Tl4PbTe3
Band-gap energy: 0.19 eV

RbPb2Cl5
Band-gap energy: 4.83 eV

RbPb2Br5
Band-gap energy: 3.51 eV

TlPb2Br3I2
Band-gap energy: 2.53 eV

Pb3Y
Band-gap energy: 0 eV

RbPbPSe4
Band-gap energy: 2.07 eV

Tl4PbI6
Band-gap energy: 2.35 eV

tetracesium lead hexabromide (Cs4PbBr6)
Band-gap energy: 3.9 eV

Pb5Sb4S11
Band-gap energy: 1.32 eV

Ag7PbP3S12
Band-gap energy: 2.09 eV